Band gap
- LiEuPSe₄: 2.0 eV
- LuNi₄P₂: 0 eV
- FeP₄: 0.32 eV
- Cd3As1.32P0.68: 0.23 eV